The valence and conduction bands of K3Rb3Zn4Sn3Se13 are separated by around 2.6 eV. Cs2ZnGe3S8 and Li0.9Zn0.1Ge1.9Ga0.1N3 have band gaps of 3.32 and 3.72 eV, respectively. How wide is the band gap in Zn0.51Mn0.49Ga2Se4? It's approximately 2.38 eV. ZnSc2S4 possesses a band gap of about 2.1 eV. How wide is the band gap in Zn0.88Mn0.12Te? It's approximately 2.32 eV. ZnYb2S4 possesses a band gap of approximately 2.5 eV. It takes about 1.31 eV to lift an electron across the band gap of ZnFe4CoO8. E_g(lithium zinc phosphide (LiZnP)) = 2.04 eV. E_g(Cu2ZnSn0.5Ge0.5S4) = 1.94 eV.